Forbidden gap
- CaMnGe₂O₆: 3.44 eV
- calcium ruthenium trioxide: 0 eV